Band gap
- InBO₃: 5.3 eV
- Ag₅IO₆: 1.4 eV
- Cu₂O: 2.1 eV
- K₄Nb₆O₁₇: 3.3 eV
- Na₂W₄O₁₃: 3.1 eV
- Li₂Ti₆O₁₃: 3.52 eV